Some typical values of the band gap are 0.93 eV for Cu0.2Ag0.8InTe2 and 1.55 eV for Ba₂BiInS₅.